Bandgap
- CuBS2: 3.61 eV
- Cu2Sn0.5Si0.5S3: 1.4 eV